Researchers measured Mn4N (Pm-3m, powder, 77 K) and found that its saturation moment per atom is 0.228 μB. Researchers measured Y2MnNiO6 (P21/c, polycrystal, 5 K) and found that its saturation moment per atom is 0.497 μB. When Co1.3Mn1.7Ga (F-43m, 5 K) is measured, the saturation moment per atom is 0.6775 μB. Researchers measured GdNi1.2Fe1.8 (R-3m, 2 K) and found that its saturation moment per atom is 0.7225 μB. Researchers measured Be2Fe (P63/mmc, 5 K) and found that its saturation moment per atom is 0.6467 μB. When USeS (Pnma, 2 K) is measured, the saturation moment per atom is 0.3633 μB. When SrFe0.6Ni0.4O3 (Pm-3m, 5 K) is measured, the saturation moment per atom is 0.476 μB. Researchers measured SrFe0.5Co0.5O3 (Pm-3m) and found that its saturation moment per atom is 0.6 μB. Researchers measured PuFe2 (Fd-3m) and found that its saturation moment per atom is 1.133 μB. When CeSb (Fm-3m, field-aligned paramagnetic phase above the 1/3 plateau) is measured, the saturation moment per atom is 1 μB. When FeAu3 (Fm-3m) is measured, the saturation moment per atom is 0.725 μB. When CoFe0.75VGe (Im-3m, 100 K) is measured, the saturation moment per atom is 0.375 μB.